{"formula": "GaAs (F-43m): change of the melting point per unit of pressure, dT/dP (negative: pressure lowers it), from a melting curve followed to some tens of kbar", "source": "experimental", "value [K/kbar]": -3.4}
{"formula": "Cr3Te4 (C2/m): Change of the ferromagnetic Curie temperature (325 K at ambient pressure) per kbar of hydrostatic pressure up to 6 kbar, from magnetic induction; negative means compression lowers it. Hydrostatic compression, not biaxial strain", "source": "experimental", "value [K/kbar]": -6.2}